| Material | $E_g$ (eV) |
|---|---|
| Ge5La | 0 |
| LaCd3P3 | 0.73 |
| LaRh3 | 0 |
| LaNiAl | 0 |
| LaTe | 0 |
| LaLuO3 | 5.6 |
| LaY | 0 |
| La2CaB10O19 | 8.3 |
| LaAuSb2 | 0 |
| LaFe4Sb12 | 0 |